Pd (Fm-3m, by positron annihilation) by measurement -> vacancy formation energy 1.85 eV
Al (Fm-3m, by positron annihilation) by measurement -> vacancy formation energy 0.66 eV